LiMgP0.83V0.17O4
Gap: 3.9 eV

LiMn2O4
Gap: 1.2 eV